Band gap
- Ag2BaSnSe4: 1.42 eV
- Y4O4Se2.83: 1.28 eV
- MnSb2Se4: 0.31 eV
- InSe: 1.25 eV
- Li2CdGeSe4: 2.5 eV
- ZnCdSe2: 2.1 eV
- Sn4Se3S: 0.94 eV
- AgIn5Se8: 1.1 eV
- BaTiSe3: 0.2 eV
- Sr2InO3CuSe: 1.88 eV